Values from experiment

Measurements on Sr4As2O (I4/mmm) yield a unit cell of c = 16.36 Å.

By experiment, one obtains for ZnSe (F-43m) a unit cell of a = 5.67 Å.

By experiment, one obtains for Nb5Ni4P4 (I4/m) a unit cell of a = 9.93 Å, c = 3.52 Å.

By experiment, one obtains for AgI3O8 (Pnc2, 293 K) a unit cell of a = 8.14 Å, b = 8.12 Å, c = 11.7 Å, 16.1 Å³ per atom.

By experiment, one obtains for BaTiO3 (Amm2) a unit cell of a = 3.99 Å, b = 5.67 Å, c = 5.68 Å.

Measurements on SrGa2B2O7 (Cmcm) yield a unit cell of a = 11.73 Å, b = 8.37 Å, c = 5.71 Å, 11.7 Å³ per atom.

By experiment, one obtains for Ce5Ga3 (I4/mcm) a unit cell of a = 12.44 Å, c = 5.57 Å, 26.9 Å³ per atom.

By experiment, one obtains for Dy2In16Pt7 (Cmmm) a unit cell of a = 12.11 Å, b = 19.98 Å, c = 4.39 Å, 21.3 Å³ per atom.

Measurements on C14H10 (P21/c, 295 K) yield a unit cell of a = 9.49 Å, b = 6.03 Å, c = 8.56 Å.

By experiment, one obtains for PH3O4 (P212121, 295 K) a unit cell of a = 4.56 Å, b = 8.36 Å, c = 14.15 Å, 8.4 Å³ per atom.

By experiment, one obtains for CsCN3O6 (P21/c, 163 K) a unit cell of 14.4 Å³ per atom.

By experiment, one obtains for YBe2B5O11 (Pna21, 293 K) a unit cell of a = 25.61 Å, b = 4.33 Å, c = 6.65 Å, 9.7 Å³ per atom.